USi3 is a metal, with no band gap.

The accepted value for the band gap of Ir3Si5 is approximately 1.2 eV.

Tl4SiS4 is a semiconductor with a band gap of 2.2 eV.

Er2Fe3Si5 is a metal ($E_g$ = 0 eV).

The band gap in Cu2MgSiS4 amounts to around 3.2 eV.

Take the band gap of Ce6Si4S17 to be 2.56 eV.

For ReSi1.75, the band gap is 0.15 eV.

What is the band gap of Nb3Si? It has none, as it is a metal.

Ba0.35Sr0.65Si2 is a semiconductor. Its band gap is 1.15 eV.

Consider RuSi, which has a band gap of about 0.26 eV.